Y4Si3S12 ($E_g$ = 2.5 eV) is a semiconductor.

Triuranium disilicide (U3Si2) is metallic, so its band gap is 0 eV.

W3Si is a metallic conductor, and has no band gap.

Dimagnesium silicate (Mg2SiO4) has a wider band gap (8.7 eV) than Ce3Cl(SiS4)2 (2.77 eV).

The band gap in BaSiN2 amounts to around 4.1 eV.